Cs2SnCl5.6Br0.4 is known to have a gap of 3.87 eV. How wide is the gap in Cs3Bi0.96Sb1.04Br9? It's 2.47 eV. The gap of Nb3Br8 is 0.37 eV. $E_g$(KBr) = 7.4 eV. How wide is the gap in BiTeBr? It's around 0.62 eV. CsPbBrCl2 ($E_g$ = 2.88 eV) is a semiconductor.